GeTe is known to have a gap of approximately 0.7 eV. It takes around 4.14 eV to lift an electron across the gap of Sr₂ZnTeO₆.